Energy gap
- BiSnSbO6: 2.83 eV
- Sr2GaSbO6: 3.83 eV
- FeSb2Te: 0.27 eV
- Cs4MnSb2Cl12: 2.98 eV